The forbidden gap is 0 eV for AuTl, 0 eV for Au2Pb, 0.6 eV for AuSe and 0 eV for AuMn.